Reported measurements

- SnSe (Pnma, polycrystal): Solubility limit of PbSe in orthorhombic SnSe: the largest Pb fraction x (approximate) at which polycrystalline Sn1-xPbxSe was still a single-phase solid solution: value (lab-measured) 0.12 Pb fraction x of the cation sites